Cs3Bi0.8Sb1.2Br9 is a semiconductor with an energy gap of around 2.45 eV. Another example is Si2Sb2Te5, with an energy gap of about 0.62 eV. The energy gap in FeSb2Te amounts to 0.27 eV. How wide is the energy gap in KSbS2? It's 1.67 eV. Take the energy gap of Cs3Sb1.7Bi0.3Cl9 to be around 2.85 eV. It takes around 0.7 eV to lift an electron across the energy gap of GaSb.